For GaInP2, the band gap is around 1.9 eV.

The band gap of gallium phosphide (2.26 eV) is narrower than that of Sr2GaSbO6 (3.83 eV).

The band gap in manganese gallium sulfide amounts to 3.47 eV.

For URuGa, the band gap is zero.

The band gap in strontium thiogallate (SrGa2S4) amounts to 4.4 eV.

For Gd3Ga3Al2O12, the band gap is about 5.96 eV.

For Ga0.2In1.8Se3, the band gap is 1.98 eV.

Mn2CoGa is metallic, so its band gap is 0 eV.

The band gap of Nb3Ga is 0 eV, as it is metallic.